The forbidden gap is 1.07 eV for Cu2GeS0.6Se2.4, 0 eV for BaCu13, 1.94 eV for Rb2Gd4Cu4S9 and 2.3 eV for Cu0.68Ga0.64Ge0.35S2.